SnZrSe3 (Eg = 1.07 eV) is a semiconductor. Consider ZrSe3, which has a band gap of 1.1 eV. Zr3Ir has no band gap: it is a metal. Another example is ZrS3, with a band gap of approximately 2.1 eV. ZrS is metallic, so its band gap is 0 eV. What is the band gap of ZrGe? It has none, as it is a metal.